The conduction band of Ca4Bi6O13 lies 2.82 eV above its valence band.

BaBiBS4 has a 2.34 eV gap.

Bi2S3's gap is approximately 1.3 eV.

Take the gap of U3Bi4Ni3 to be around 0.1 eV.

Cs3Bi2Br4.48Cl4.52 and Cs3Sb1.86Bi0.14Cl9 have gaps of 2.78 and 2.88 eV, respectively.